Measurements on Ca2Si3PbO9 (P-1) yield a unit cell of 13.24 Å³ per atom.

By experiment, one obtains for PrCuBi2 (P4/nmm) a unit cell of a = 4.534 Å, c = 9.77 Å.

Measurements on KH (Fm-3m, powder, 293 K) yield a unit cell of a = 5.704 Å.

Measurements on K2CdC4N4 (Fd-3m) yield a unit cell of a = 12.84 Å, 24.06 Å³ per atom.

Measurements on TiClO (Pmmn) yield a unit cell of b = 3.789 Å.

By experiment, one obtains for Ag3SnP7 (P21/m) a unit cell of a = 6.36 Å, b = 11.071 Å, c = 6.518 Å.

By experiment, one obtains for Cu3As2O8 (P21/c) a unit cell of 11.89 Å³ per atom.

By experiment, one obtains for FePt (Fm-3m) a unit cell of a = 3.822 Å.

Measurements on Fe2VO4 (Fd-3m, ceramic, cubic spinel (inverse)) yield a unit cell of a = 8.429 Å.

By experiment, one obtains for LaPr3(CoP)8 (I4/mmm, 300 K) a unit cell of a = 3.901 Å, c = 9.892 Å.

Measurements on Mn1.12In1.88O4 (Fd-3m, 295 K) yield a unit cell of a = 9.001 Å.

Measurements on C7H3NO (P1) yield a unit cell of 9.89 Å³ per atom.

By experiment, one obtains for LuPdBi (F-43m, half-Heusler (MgAgAs type)) a unit cell of a = 6.57 Å.

Measurements on HoPd2P2 (I4/mmm, powder) yield a unit cell of a = 4.03 Å, c = 9.84 Å.

Measurements on Te4O9 (R-3) yield a unit cell of a = 9.32 Å, c = 14.486 Å, 13.97 Å³ per atom.

Measurements on Er2Ni3B6 (Cmmm) yield a unit cell of a = 7.701 Å, b = 8.632 Å, c = 3.462 Å, 10.46 Å³ per atom.

By experiment, one obtains for C8H5NiS5 (P21, 293 K) a unit cell of a = 5.918 Å, b = 7.933 Å, c = 11.732 Å.

By experiment, one obtains for ScTlSe2 (R-3m, powder) a unit cell of a = 3.937 Å, c = 23.194 Å.

By experiment, one obtains for CaCo1.87As2 (I4/mmm, 293 K) a unit cell of a = 3.993 Å, c = 10.313 Å.

By experiment, one obtains for BaMn2As2 (I4/mmm, ThCr2Si2-type tetragonal) a unit cell of a = 4.163 Å, c = 13.448 Å.

By experiment, one obtains for ScB2 (P6/mmm, 213 K) a unit cell of a = 3.142 Å, c = 3.508 Å.

Measurements on CePt3B0.8Si0.2 (P4mm, tetragonal CePt3B type) yield a unit cell of a = 4.025 Å, c = 5.14 Å.

Measurements on Ba3Ta2Se9 (P21/c, 273 K) yield a unit cell of 28.37 Å³ per atom.

By experiment, one obtains for V2O3 (R-3c, powder, 295 K) a unit cell of a = 4.954 Å, c = 13.989 Å.